| Compound | Forbidden gap (eV) |
|---|---|
| Li₂SrSnS₄ | 3.1 |
| FeS | 0.1 |
| ScTlS₂ | 1.51 |
| Sn2SbS1.5Se0.5I3 | 1.55 |
| CdLa₂S₄ | 2.6 |
| Pb₂P₂S₆ | 2.57 |